For NiCr2O4, $E_g$ = 1.8 eV.

Ba2V2O7 and BaZr0.92Fe0.08O3 have bandgaps of 3.09 and 3.2 eV, respectively.

The conduction band of Ba2MgMoO6 lies approximately 2.7 eV above its valence band.

The accepted value for the bandgap of Sr2ZnGe2O7 is 4.31 eV.

Consider VMoO5, which has a bandgap of approximately 1.6 eV.

Ag2Nb4O11 has a 3.1 eV bandgap.

Rb2LiVO4 is known to have a bandgap of approximately 3.8 eV.

TbO2 is characterized by a bandgap of about 2.0 eV.

LiLu(MoO4)2's bandgap is 3.58 eV.